Gap
- TaPbS2: 0 eV
- FePS: 0.25 eV
- ThPS: 0 eV
- SnS2: 2.2 eV
- Ba3Sc2Cu2S2O5: 3.27 eV
- CdS (wurtzite): 2.42 eV
- CuInS1.2Se0.8: 1.16 eV
- LaSF: 2.8 eV
- AgCdAsS3: 2.2 eV
- TlS: 0.9 eV